CuRhO2 has a 1.9 eV band gap.

For HfRh3, the band gap is zero.